The accepted value for the energy gap of La4Ti3O12 is approximately 3.9 eV. The conduction band of LaMnPO lies approximately 1.0 eV above its valence band.